Silver molybdate (Ag2MoO4) is characterized by a band gap of approximately 3.38 eV.

Take the band gap of silver aluminum ditelluride (AgAlTe2) to be around 2.27 eV.

The valence and conduction bands of AgCdAsS3 are separated by 2.2 eV.

Cu0.88Ag0.1InTe2 is a semiconductor. Its band gap is around 0.96 eV.

The conduction band of AgAlP2Se6 lies approximately 2.42 eV above its valence band.

AgTlS2 is known to have a band gap of 1.1 eV.